- AgCl (Fm-3m): Peak wavelength of the below-gap luminescence band that appears in cooled AgCl crystals doped with a trace of Te (Ag2Te added to the melt) and grows with the amount of Te; the purest crystals emit at 485 nm. S and Se give the same band, so the authors assign it to silver interstitials or chlorine vacancies brought in by the dopant, not to a Te level or the band edge: value (experimental) 520 nm
- TiAl (P4/mmm): Basal edge a of the four-atom face-centred L1_0 cell (sqrt(2) times the primitive a) of TiAl with 10.1 at.% Zr and 47.2 at.% Al, by synchrotron diffraction (laboratory XRD of the same sample is printed as 0.40397 nm); Zr-free TiAl has 0.4000 nm: value (experimental) 0.4078 nm
- ScVO4 (I41/amd, powder): Approximate wavelength at which the long-wavelength tail of the photoluminescence excitation band ends in ScVO4 with 2% of the Sc replaced by Bi, at room temperature. Bi extends the band to longer wavelengths than in undoped ScVO4 through the Bi3+ 1S0-3P1 transition, so this is a dopant absorption onset and not the host band gap: value (experimental) 430 nm
- NaF (Fm-3m, 295 K): Peak wavelength of the ultraviolet absorption band that mercury doping adds inside the gap of NaF, assigned to isolated Hg2+ on the Na site, at room temperature: value (experimental) 210 nm
- ZnS (F-43m, 300 K): Isotropic point of the birefringence induced by uniaxial stress along [111] in cubic ZnS: the light wavelength at which the photoelastic constant p44 passes through zero. p44 is negative at longer wavelengths and reverses sign here, near the absorption edge: value (experimental) 365 nm